| formula | spin stiffness [meV Å²], measured |
|---|---|
| Co3Sn2S2 (R-3m, for spin waves in the basal plane, at 8 K, by inelastic neutron scattering, on co-aligned single crystals) | 803 |